For Si₂Al₄O₄N₄, the bandgap is 5.0 eV.

Another example is Lu₃NbO₇, with a bandgap of about 3.8 eV.

HoMnO₃ has a bandgap of 1.35 eV.

For BiAgOS, the bandgap is approximately 1.5 eV.

SrBi₂Nb₂O₉ (Eg = 3.43 eV) is a wide-gap material.

Eg(SrIn₂O₄) = 3.6 eV.